BiB2O4F is a wide-gap material. Its energy gap is 4.43 eV.

Take the energy gap of Sr2SnS3F2 to be approximately 3.06 eV.

NaF is known to have an energy gap of about 11.5 eV.

Sn3PO4F3 ($E_g$ = 4.31 eV) is a wide-gap material.

The valence and conduction bands of ThNF are separated by about 3.0 eV.

SbF3 is known to have an energy gap of approximately 4.3 eV.